NdOs4As12 is a metal, with no band gap.

NdAl4Ge2Au has a band gap of 0 eV. It is a metal.